Reported measurements

- YbPdMg (Pnma): unit cell (experimental) a = 7.294 Å
- Fe2.82Al0.05O4 (Fd-3m): unit cell (experimental) a = 8.382 Å
- CuIn0.4Ga0.6S1.2Se0.8 (I-42d): unit cell (experimental) a = 5.56 Å, c = 10.94 Å
- NaYS2 (R-3m): unit cell (experimental) c = 19.867 Å
- ScF3 (Pm-3m, 295 K): unit cell (experimental) a = 4.014 Å
- GdTiGe (I4/mmm, powder): unit cell (experimental) a = 4.046 Å, c = 15.378 Å
- YbAl2Ge2 (P-3m1, 293 K): unit cell (experimental) a = 4.179 Å, c = 7.055 Å, 21.34 Å³ per atom
- Na2W2O7 (Cmce): unit cell (experimental) a = 7.216 Å, b = 11.899 Å, c = 14.716 Å, 14.36 Å³ per atom
- Li2ReO3 (R3c): unit cell (experimental) a = 4.971 Å, c = 14.788 Å, 8.79 Å³ per atom
- H6C6BrNO (P21/c, 294 K): unit cell (experimental) 10.96 Å³ per atom
- C18H8S4 (P21/c, 296 K): unit cell (experimental) a = 5.913 Å, b = 7.854 Å, c = 31.094 Å
- ThNiSn (F-43m): unit cell (experimental) a = 6.544 Å, 23.35 Å³ per atom
- Ti3AlC (Pm-3m, powder): unit cell (experimental) a = 4.156 Å
- CrCdO4 (C2/m): unit cell (experimental) 14.51 Å³ per atom
- PH11C2N2O4 (P21/c): unit cell (experimental) 8.40 Å³ per atom
- Ag4Bi3I13O36 (R3c, 293 K): unit cell (experimental) a = 21.95 Å, c = 13.442 Å, 16.69 Å³ per atom
- C5F4 (P21/c, 100 K): unit cell (experimental) 11.76 Å³ per atom
- EuPdSb (Pnma): unit cell (experimental) c = 7.921 Å
- ZrV2Ga4 (I4/mmm): unit cell (experimental) a = 6.462 Å, c = 5.207 Å
- Ho3Sc2Ga3O12 (Ia-3d, powder, cubic garnet, 300 K): unit cell (experimental) a = 12.475 Å
- Cs3TlF6 (I4/mmm): unit cell (experimental) a = 6.79 Å, c = 9.64 Å, 22.22 Å³ per atom
- AlPO4 (C2221, powder): unit cell (experimental) a = 7.084 Å, b = 7.082 Å, c = 6.999 Å
- LuZnFeO4 (R-3m): unit cell (experimental) a = 3.418 Å, c = 25.463 Å
- Ti3Si0.5Ge0.5C2 (P63/mmc): unit cell (experimental) a = 3.079 Å, c = 17.77 Å
- C34H24F4N4S2 (P-1, 293 K): unit cell (experimental) a = 7.012 Å, b = 8.102 Å
- MgGa2Se4 (R-3m): unit cell (experimental) a = 3.95 Å, c = 38.893 Å
- C17H10 (C2, 298 K): unit cell (experimental) 11.76 Å³ per atom
- Pd0.75Ag0.25 (Fm-3m): unit cell (experimental) a = 3.934 Å
- C6H15O4N2Br (P21, 299 K): unit cell (experimental) 9.84 Å³ per atom
- GdScO3 (Pnma): unit cell (experimental) a = 5.745 Å, b = 7.929 Å, c = 5.481 Å
- La3Zn4Pd4 (Immm): unit cell (experimental) c = 14.407 Å
- CsTi3Si2P6O25 (P-31c): unit cell (experimental) a = 8.214 Å, c = 17.249 Å, 13.62 Å³ per atom